Laboratory data

CdCO3 (R-3c, powder, 295 K): Mean volume compressibility, -d(V/V0)/dP, from a linear fit over 0 to 7.6 GPa at room temperature (positive means the cell shrinks under pressure; run 1, V0 taken from the recovered sample) by measurement -> value 8.95 1e-3 1/GPa
Ga2O3 (C2/m): Linear compressibility of the b axis (3.04 A, C2/m) of bulk beta-Ga2O3: fractional shortening per GPa of hydrostatic pressure (positive = the axis shrinks) by measurement -> value 1.45 1e-3 1/GPa
AuI (P42/ncm, powder): linear compressibility along c, -(1/c) dc/dP, at ambient pressure by measurement -> value 9.76 1e-3 1/GPa
NiWO4 (P2/c, powder): Linear compressibility -(1/b)db/dP of wolframite NiWO4 along the monoclinic b axis, its most compressible direction, from diffraction up to about 20 GPa (positive: the axis shortens under pressure) by measurement -> value 2.6 1e-3 1/GPa